$E_g$(K10Zn4Ge4S17) = 3.34 eV. The conduction band of CuGe2P3 lies approximately 0.9 eV above its valence band. CeCoGe2 is a metal ($E_g$ = 0 eV). Another example is BaGeOS2, with a band gap of about 4.43 eV. The accepted value for the band gap of NaGe3P3 is 2.06 eV. What is the band gap of CsSn0.28Ge0.72Br3? It is 2.3 eV.